Measured properties

Q: What ionisation energy has been measured for CsSnCl3 (Pm-3m, film)?
A: 6.4 eV.

Q: What ionisation energy has been measured for BiI3 (R-3, film)?
A: 6.3 eV.